Table 8. Forbidden gap of some solids
Material	$E_g$ (eV)
Cd0.95Mn0.05Te	1.66
K2Cd3Te4	2.26
Rb2TeCl6	2.38
CsZnLaTe3	2.12
Cd0.97Be0.03Te	1.61
TeY	0